The valence and conduction bands of Cs2ZnSn3Se8 are separated by about 2.12 eV. The valence and conduction bands of Cs2TeBr4I2 are separated by about 1.73 eV. The accepted value for the band gap of Cs2HgSn3Se8 is 1.96 eV. CsBe2BO3F2 is known to have a band gap of about 8.23 eV. CsAl0.33W1.67O6 is known to have a band gap of about 3.5 eV. It takes 2.65 eV to lift an electron across the band gap of CsPbBr1.2Cl1.8.